AgLa3GeS7 exhibits a band gap of around 2.5 eV.

The accepted value for the band gap of Cu0.59Ga0.575Ge0.42S2 is around 2.41 eV.

Consider iron thiogermanate, which has a band gap of 1.36 eV.

Tl2HgGeSe4's band gap is approximately 1.28 eV.

Scandium digermanide (ScGe2) is metallic, so its band gap is 0 eV.

E_g(Mn0.55Zn0.45GeN2) = 2.6 eV.

Tl2GeTe5 is known to have a band gap of 0.17 eV.

What is the band gap of La3Ge2S8I? It is 3.1 eV.

The band gap in Ge2SeS amounts to approximately 1.28 eV.

The band gap in RbSmGeSe4 amounts to 2.2 eV.